## TiH2 (Fm-3m, 323 K)
Lab-measured results
formation enthalpy: -130.3 kJ/mol